Q: What thermal conductivity has been measured for RbF (Fm-3m, 300 K)?
A: 2.27 W/(m K).

Q: What thermal conductivity has been measured for ZnWO4 (P2/c, along c, 300 K)?
A: 4.54 W/(m K).

Q: What thermal conductivity has been measured for Pb0.6Sn0.4Te0.9Se0.1 (Fm-3m, subtracted, 295 K)?
A: 0.52 W/(m K).

Task: give the experimental result for Co2Ge3S3 (R-3, polycrystal, 325 K).
Answer: thermal conductivity 3 W/(m K)

Task: give the experimental result for SiC (P63mc, 6-layer polytype, along c, 300 K).
Answer: thermal conductivity 320 W/(m K)

Q: What thermal conductivity has been measured for KSbS2 (C2/c, 300 K)?
A: 1.58 W/(m K).

Task: give the experimental result for ZnSnP0.5As1.5 (I-42d, 300 K).
Answer: thermal conductivity 2.8 W/(m K)

Q: What thermal conductivity has been measured for MgO (Fm-3m, 295 K)?
A: 60 W/(m K).

Q: What thermal conductivity has been measured for SiO2 (P3221, along c, at room temperature, by beam-offset frequency-domain thermoreflectance, on a single crystal)?
A: 10.5 W/(m K).

Q: What thermal conductivity has been measured for Ag0.9InZn0.1Se2 (I-42d, subtracted, 295 K)?
A: 0.38 W/(m K).

Q: What thermal conductivity has been measured for FeBiO3 (R3c, 295 K)?
A: 2.17 W/(m K).

Task: give the experimental result for KP(HO2)2 (I-42d, along a, 295 K).
Answer: thermal conductivity 1.67 W/(m K)

Q: What thermal conductivity has been measured for SiC (P63mc, 4-layer polytype, along c, 300 K)?
A: 345 W/(m K).

Q: What thermal conductivity has been measured for Ca3SnO (Pm-3m, polycrystal, 290 K)?
A: 1.7 W/(m K).

Q: What thermal conductivity has been measured for AgSbSe2 (Fm-3m, 300 K)?
A: 0.77 W/(m K).

Q: What thermal conductivity has been measured for Pb0.8Sn0.2Te0.5Se0.5 (Fm-3m, subtracted, 295 K)?
A: 0.64 W/(m K).

Q: What thermal conductivity has been measured for FeCr2S4 (Fd-3m, polycrystal, 295 K)?
A: 2.8 W/(m K).

Q: What thermal conductivity has been measured for SrSi2 (P4332, polycrystal, subtracted, 295 K)?
A: 5.1 W/(m K).

Task: give the experimental result for In0.25Ga0.75N (P63mc, film, 608 nm, 295 K).
Answer: thermal conductivity 2.8 W/(m K)

Task: give the experimental result for GaSb (F-43m, 300 K).
Answer: thermal conductivity 40 W/(m K)

Task: give the experimental result for CuBiSeCl2 (Pnma, polycrystal, 88% dense, 295 K).
Answer: thermal conductivity 0.27 W/(m K)

Q: What thermal conductivity has been measured for Nd2Si2O7 (P41, polycrystal, 295 K)?
A: 1.2 W/(m K).

Task: give the experimental result for CaF2 (Fm-3m, 300 K).
Answer: thermal conductivity 10.1 W/(m K)

Q: What thermal conductivity has been measured for InSb (F-43m, 300 K)?
A: 20 W/(m K).